The bandgap is 2.5 eV for CoCr₂O₄, 3.57 eV for KTaO₃ (perovskite), 2.75 eV for Bi₂Ga₄O₉, 3.37 eV for MgTi₂(PO₅)₂, 1.76 eV for SrPbO₃ and 3.52 eV for Li₂Ti₆O₁₃.